With a band gap of around 1.87 eV, SnS1.7Se0.3 is a semiconductor.

The band gap of Cu3LiSn2O6 is about 2.2 eV.